Zinc nitride fluoride (Zn₂NF) and BaLa₂ZnO₅ have band gaps of 2.8 and 4.7 eV, respectively. The band gap of LaZn₁₁ is 0 eV, as it is metallic. Take the band gap of zinc rhodium oxide (ZnRh₂O₄) to be 2.2 eV.